Gap
- copper indium diselenide: 1.02 eV
- Cu₂SiS₃: 2.56 eV
- CsCuPSe₃: 2.44 eV
- CuRh₂Se₄: 0 eV